Measured properties

- GaAs (F-43m, zinc blende): electron mass (lab-measured) 0.0665 m_e
- KTaO3 (Pm-3m, heavy holes): electron mass (lab-measured) 0.8 m_e
- CuInS2 (I-42d): electron mass (lab-measured) 0.16 m_e
- Pb0.9Sn0.1Se (Fm-3m, transverse, 4.2 K): electron mass (lab-measured) 0.013 m_e
- P (Cmce, orthorhombic black phosphorus, along c): electron mass (lab-measured) 0.047 m_e
- AgCl (Fm-3m): electron mass (lab-measured) 0.302 m_e
- Cu2O (Pn-3m, cuprite): electron mass (lab-measured) 0.98 m_e
- InP (F-43m, 4.2 K): electron mass (lab-measured) 0.0788 m_e
- Cd1.45In1.1Sn0.45O4 (Fd-3m): electron mass (lab-measured) 0.18 m_e
- AgBr (Fm-3m): electron mass (lab-measured) 0.215 m_e
- InSe (R3m, gamma polytype, rhombohedral, in the basal plane): electron mass (lab-measured) 0.138 m_e
- Ga2O3 (R-3c, film, alpha (corundum, rhombohedral), along c): electron mass (lab-measured) 0.316 m_e
- Bi2Se3 (R-3m, rhombohedral tetradymite-type, in the basal plane): electron mass (lab-measured) 0.124 m_e
- GaN (F-43m, film): electron mass (lab-measured) 0.15 m_e
- GaAs (F-43m): electron mass (lab-measured) 0.066 m_e
- Pb0.81Sn0.19Se (Fm-3m, 4.2 K): electron mass (lab-measured) 0.008 m_e
- Zn3N2 (Ia-3, film): electron mass (lab-measured) 0.08 m_e
- Pb0.86Sn0.14Se (Fm-3m, transverse, 4.2 K): electron mass (lab-measured) 0.011 m_e
- Bi2Se3 (R-3m, in the basal plane, 10 K): electron mass (lab-measured) 0.145 m_e
- GaN (P63mc, 300 K): electron mass (lab-measured) 0.22 m_e
- Bi2Se3 (R-3m, in the basal plane): electron mass (lab-measured) 0.13 m_e
- SiC (F-43m, longitudinal, 45 K): electron mass (lab-measured) 0.677 m_e